{"formula": "Pr0.9Ca0.1MnO3 (Pnma, orthorhombic perovskite, Pbnm setting, 160 K)", "source": "lab-measured", "unit cell": "a = 5.432 Å, b = 5.585 Å, c = 7.606 Å"}